The valence and conduction bands of Cr2S3 are separated by 0.9 eV.

Hg3S2Cl2's band gap is around 2.56 eV.

$E_g$(Sn2SbS1.8Se0.2I3) = 1.6 eV.

For K(NiS)2, the band gap is zero.

The valence and conduction bands of Ga4Pb4GeS12 are separated by about 2.35 eV.

Take the band gap of RuS1.95 to be about 1.36 eV.